The conduction band of Cd₂NF lies about 2.48 eV above its valence band. CdP₄ is characterized by a band gap of approximately 1.0 eV. Zn0.07Cd0.93S exhibits a band gap of 2.5 eV. What is the band gap of Sr₂CdGe₂OS₆? It is about 3.13 eV. For Cd0.9Zn0.1Te, the band gap is approximately 1.57 eV. What is the band gap of Cd₄SiSe₆? It is 1.95 eV.